| Compound | $E_g$ (eV) |
|---|---|
| ZnF2 | 7.0 |
| ZnSb2O6 | 3.38 |
| Zn3Pb3TeV2O14 | 3.68 |
| ZnIn2Te4 | 1.4 |